It takes around 2.36 eV to lift an electron across the band gap of Cu0.65Ga0.615Ge0.375S2. The band gap of Pu3S4 is about 0.5 eV. KSb5S8 is a semiconductor whose band gap is 1.82 eV. For Tl2S, the band gap is about 1.2 eV. The accepted value for the band gap of NdSF is 2.6 eV. IrS2 has a band gap of around 0.9 eV.